Laboratory data

compound & method & value [1 (in units of ω0², per unit strain)] \\
\hline
C (Fd-3m): Phonon deformation potential p/ω0² of diamond's 1333 cm-1 zone-centre mode: relative change in squared frequency of the vibration along [001] per unit normal strain along [001], with the other strains zero; tensile strain is positive and softens the mode & experiment & -2.81 \\